Au0.5Pt0.5 is metallic, so its band gap is 0 eV.

The band gap of LaAuSb₂ is 0 eV, as it is metallic.

Cu₃Au has a band gap of 0 eV. It is a metal.

Gold is a metal ($E_g$ = 0 eV).

With a band gap of about 0.6 eV, gold monoselenide (AuSe) is a semiconductor.

For V₃Au, the band gap is zero.